CdAl₂S₄ exhibits a band gap of approximately 4.2 eV.

The valence and conduction bands of CdF₂ are separated by 8.0 eV.

For Cd0.95Mn0.05Te, the band gap is 1.66 eV.

Cd0.245Hg0.755Te's band gap is around 0.14 eV.

Cd₂Re₂O₇ is a metallic conductor, and has no band gap.

What is the band gap of CdSc₂S₄? It is about 2.3 eV.

CsCdBr₃ is a wide-gap material with a band gap of 4.1 eV.

With a band gap of approximately 3.48 eV, Cd(SbO₃)₂ is a wide-gap material.

It takes around 0.8 eV to lift an electron across the band gap of CdGa₄Sb₄Te.

CdSe has a 1.74 eV band gap.